Some typical values of the band-gap energy are 1.26 eV for La₃LuSe₆, 2.2 eV for LuRhO₃, 3.66 eV for Lu0.5Yb0.5VO4 and 3.68 eV for Lu0.5Er0.5VO4.